Reported measurements

YCo4B (P6/mmm, along a, 0 K): Spontaneous linear magnetostriction along the a axis at 0 K: relative change of a caused by ferromagnetic order, against the lattice without magnetic order (positive means that ordering lengthens a) by measurement -> value 1.1 10^-3 (relative length change)